Mo₈P₅ is metallic, so its band gap is 0 eV. SrCd₂P₂'s band gap is about 1.29 eV. Consider CuP₂, which has a band gap of approximately 1.55 eV. Consider Li₆PS₅Cl, which has a band gap of 3.88 eV. The valence and conduction bands of Cs₄GeP₄Se₁₂ are separated by approximately 2.0 eV. Another example is BP, with a band gap of 2.0 eV.